Measured properties

Q: What unit cell has been measured for K3VS4 (Pnma, orthorhombic K3[VS4], Pnma setting, 298 K)?
A: a = 9.138 Å, b = 10.627 Å, c = 9.131 Å.

Task: give the experimental result for NdCuZnAs2 (P-3m1).
Answer: unit cell a = 4.162 Å, c = 6.8 Å

Q: What unit cell has been measured for BaHBrO (Pnma, powder, 295 K)?
A: a = 7.596 Å, b = 4.388 Å, c = 10.302 Å.

Q: What unit cell has been measured for NiC4O6N6H16 (P21/c, 150 K)?
A: 9.07 Å³ per atom.

Q: What unit cell has been measured for NdEuCuS3 (Pnma, powder)?
A: a = 11.044 Å, b = 4.066 Å, c = 11.415 Å.

Q: What unit cell has been measured for Cu2H2C2N3Cl2 (Pnna, 90 K)?
A: a = 6.772 Å, b = 6.888 Å, c = 12.361 Å, 13.10 Å³ per atom.

Q: What unit cell has been measured for CeRhIn (P-62m)?
A: a = 7.552 Å, c = 4.055 Å.

Q: What unit cell has been measured for NH4InAs2O7 (P-1)?
A: a = 7.858 Å, b = 8.649 Å, c = 10.515 Å.

Q: What unit cell has been measured for EuAl2Ge2 (P-3m1, 293 K)?
A: a = 4.214 Å, c = 7.32 Å, 22.51 Å³ per atom.

Q: What unit cell has been measured for Ca3Cu3P4O16 (P21/c)?
A: 12.26 Å³ per atom.

Q: What unit cell has been measured for TaTiNbVCrSe10 (P-3m1)?
A: a = 3.504 Å, c = 6.062 Å.

Q: What unit cell has been measured for La(GePt)2 (P21/c)?
A: a = 9.953 Å, b = 4.439 Å, c = 8.879 Å.

Q: What unit cell has been measured for In3Au7 (P-3)?
A: a = 12.215 Å, c = 8.509 Å, 18.32 Å³ per atom.

Q: What unit cell has been measured for NaZn4H18SClO16 (P-3)?
A: a = 8.356 Å, c = 13.025 Å, 9.60 Å³ per atom.

Task: give the experimental result for Sn0.9Ti0.1O2 (P42/mnm).
Answer: unit cell a = 4.73 Å, c = 3.178 Å

Q: What unit cell has been measured for Sc3RuC4 (Immm, 293 K)?
A: a = 3.311 Å, b = 4.489 Å, c = 12.385 Å.